compound, source, value [degrees]
"P (R-3m, 298 K): Rhombohedral angle of A7 phosphorus under 6.05 GPa of hydrostatic pressure at 298 K (60 degrees is the simple-cubic limit; it opens to 58.676 degrees at 9.72 GPa)", measured, 57.823
"LaNiO3 (R-3c, powder, 295 K): Ni-O-Ni bond angle at room temperature in rhombohedral La0.8Eu0.2NiO3, with 20% of La replaced by Eu, uncertainty 0.6 degrees; it is down from 165.1 degrees in undoped LaNiO3, while the Ni-O bond stays at 1.934 A", measured, 163.8
"V3S4 (C2/m, powder, I2/m setting): Monoclinic angle beta, in the I2/m setting, of V3S4 with one third of the V replaced by Fe, FeV2S4; the absolute angle, not a change", measured, 91.92
"MnAu2 (I4/mmm, powder): Turn angle of the Mn moments between neighbouring (001) layers of the spin spiral under 10 kbar of hydrostatic compression, down from 45.8 degrees at ambient pressure", measured, 38
"HfO2 (P21/c, powder): Monoclinic angle beta of HfO2 at 10 GPa and room temperature, down from 99.2 degrees at ambient pressure", measured, 98
KIO3 (P1): Rhombohedral cell angle alpha at 8.7 GPa of the R3 phase that triclinic P1 KIO3 turns into above 7 GPa, measured, 62.4
"LaNbO4 (C2/c, powder, I2/c setting, 293 K): Monoclinic angle beta in the I2/c setting (90° would be tetragonal scheelite) of LaNbO4 with 10% of Nb replaced by Sb, at 20 °C", measured, 93.553
"V3S4 (C2/m, powder, I2/m setting, 1.9 K): Monoclinic angle beta, in the I2/m setting, at 1.9 K of V3S4 with one third of the V replaced by Fe, FeV2S4; the absolute angle, not a change", measured, 92.046